Band gap
- La4FeSb2S10: 1.0 eV
- Ge5La: 0 eV
- La3Pd5Si: 0 eV
- Cs2NaLa0.995Ce0.005Br6: 5.95 eV
- LaPd2Sb2: 0 eV
- LaPt3Si: 0 eV
- LaRhSi3: 0 eV
- LaErS3: 1.6 eV
- LaS0.513Se0.487F: 2.35 eV
- LaCuOTe: 2.31 eV